CoLa3 has no bandgap: it is a metal.

The bandgap of YbIn5Co is 0 eV, as it is metallic.

Co2Nb is metallic, so its bandgap is 0 eV.

What is the bandgap of CeCo9Si4? It has none, as it is a metal.

Lu2CoGa8 is a metal ($E_g$ = 0 eV).

Co0.6Zn0.4Fe2O4 is a semiconductor. Its bandgap is 1.32 eV.